The conduction band of tin monoselenide (SnSe) lies 0.9 eV above its valence band.

The band gap of SnS1.62Se0.38 (1.79 eV) is narrower than that of Cs2ZnSn3Se8 (2.12 eV).

Na2BaSnS4 has a band gap of 3.27 eV.

For Na4SnSe4, the band gap is 2.17 eV.

Cs2Ag2SnS4's band gap is 2.72 eV.